For RbPbCO₃F, the band gap is around 4.1 eV. For CF0.5, the band gap is around 2.2 eV. The valence and conduction bands of C₂₆H₁₆ are separated by 1.4 eV. V₆C₅ has no band gap: it is a metal. For Cr₃C₂, the band gap is zero. The accepted value for the band gap of C₄H₁₀N₂O₄ is 5.1 eV. YRu₂B₂C has a band gap of 0 eV. It is a metal. For YPt₂B₂C, the band gap is zero. The conduction band of B4.3C lies 2.09 eV above its valence band. Mn₃SnC has no band gap: it is a metal.